It takes around 3.01 eV to lift an electron across the forbidden gap of K0.5Bi0.5TiO3.

E_g(K2Cd(SeO3)2) = 4.77 eV.

How wide is the forbidden gap in K2EuGeSe5? It's 1.84 eV.

How wide is the forbidden gap in KTiNbO5? It's around 3.6 eV.

KHg2 has a forbidden gap of 0 eV. It is a metal.

KCaF3 (E_g = 10.86 eV) is an insulator.

For K, the forbidden gap is zero.

Take the forbidden gap of KAgTeS3 to be 2.4 eV.

What is the forbidden gap of KHgSb? It is approximately 0.2 eV.

The forbidden gap of KAg2PS4 is 2.92 eV.